The gap of Cd0.9Be0.1Te is 1.72 eV.

Rb₂TeI₆'s gap is 1.43 eV.